Some typical values of the bandgap are 0 eV for PdTe, 2.85 eV for Ag2Mo3Te3O16, 0.92 eV for FeTe2, 0.28 eV for Pb0.975Na0.025Se0.5S0.25Te0.25, 0.2 eV for PbBi4Te7, 3.21 eV for Bi2TeO5, 2.12 eV for CsZnErTe3, 5.9 eV for BaTeH2(OF2)2, 3.83 eV for NaTePO5 and 0.2 eV for PbBi2Te4.